BaHfN2
Band gap: 2.17 eV

HfNiSn
Band gap: 0.49 eV

RbHfCuSe3
Band gap: 1.2 eV

CoHf2
Band gap: 0 eV

AsHfOs
Band gap: 0 eV

Hf3Ge
Band gap: 0 eV

BaHf0.365Zr0.635S3
Band gap: 1.89 eV

NaHfCuSe3
Band gap: 1.3 eV

SmHfO2N
Band gap: 2.85 eV

NdHfO2N
Band gap: 3.4 eV